BaHfN₂ is a semiconductor whose energy gap is 2.17 eV.

For molybdenum mononitride (MoN), the energy gap is zero.

With an energy gap of 2.78 eV, Zn0.24Ga0.76N0.76O0.24 is a semiconductor.

CH₄N₂O is an insulator whose energy gap is approximately 6.18 eV.